Reported measurements

Sr11Ti10O31 (I4/mmm, film, 50 nm, optical transmission) by measurement -> band gap 3.3 eV
Ca0.9975Pb0.0025ZnGe2O6 (C2/c, UV-visible absorption of a dilute powder suspension) by measurement -> band gap 4.19 eV
Sb2WO6 (P-1, nanostructure, UV-vis absorption edge of a suspension) by measurement -> band gap 2.38 eV
Cu2PHO5 (Pnnm, powder) by measurement -> band gap 3.2 eV
ZnIn2S4 (P63mc, powder, hexagonal layered, UV-Vis diffuse reflectance) by measurement -> band gap 2.29 eV
CsYHgSe3 (Cmcm, (001) face, single-crystal optical absorption) by measurement -> band gap 2.54 eV
SrZnO2 (Pnma, nanostructure, optical absorption edge) by measurement -> band gap 3.95 eV
BiSI (Pnma, powder, diffuse reflectance) by measurement -> band gap 1.51 eV
Cu2CdGeS0.8Se3.2 (Pmn21, quantum-efficiency edge, 295 K) by measurement -> band gap 1.45 eV
GaAs (F-43m, zincblende, spectroscopic ellipsometry, 300 K) by measurement -> band gap 1.42 eV
LaS0.513Se0.487F (P4/nmm, diffuse reflectance) by measurement -> band gap 2.35 eV
Ge0.825Sn0.175 (Fd-3m, diamond-type random alloy, photoluminescence, 300 K) by measurement -> band gap 0.38 eV
GeS0.85Se0.15 (Pnma, diffuse reflectance) by measurement -> band gap 1.56 eV
CsCe2CuSe4 (Cmcm, powder, diffuse reflectance) by measurement -> band gap 1.55 eV
SnS1.6Se0.4 (P-3m1, piezoreflectance, 300 K) by measurement -> band gap 1.9 eV
KAg2PS4 (I-42m, powder, optical absorption edge) by measurement -> band gap 2.92 eV
PbTe (Fm-3m, 12 K) by measurement -> band gap 0.19 eV
LiGaSe2 (Pna21, optical transmittance, 295 K) by measurement -> band gap 3.13 eV
GeS0.46Se0.54 (Pnma, room-temperature cathodoluminescence) by measurement -> band gap 1.36 eV
BaHf0.331Zr0.669S3 (Pnma, diffuse reflectance) by measurement -> band gap 1.88 eV
CdSiAs2 (I-42d) by measurement -> band gap 1.55 eV
CdSiP2 (I-42d, chalcopyrite, optical absorption edge, 300 K) by measurement -> band gap 2.34 eV
Cs2AgBiBr5.84I0.16 (Fm-3m, film, UV-vis absorption) by measurement -> band gap 2.29 eV
ZnSe0.91Te0.09 (F-43m, photomodulated reflectance, 295 K) by measurement -> band gap 2.45 eV
Ni0.952Zn0.048O (Fm-3m, film, optical transmission) by measurement -> band gap 3.93 eV
YbTe (Fm-3m, from the 4f states to the 5d bands, at an unstated temperature) by measurement -> band gap 1.8 eV
Ag8SnSe6 (Pmn21, powder, optical absorption) by measurement -> band gap 0.8 eV
Cs4Mn0.9Cu0.1Sb2Cl12 (R-3m, doped, <111> layered vacancy-ordered double perovskite, UV-vis absorption) by measurement -> band gap 1.68 eV
Zn0.07Ga0.93N0.93O0.07 (P63mc, diffuse reflectance) by measurement -> band gap 2.89 eV
GeS0.34Se0.66 (Pnma, diffuse reflectance) by measurement -> band gap 1.31 eV
NaBiS2 (Fm-3m, optical absorption) by measurement -> band gap 1.4 eV
Ni0.96Mn0.04O (R-3m, nanostructure, UV-visible absorption) by measurement -> band gap 3.74 eV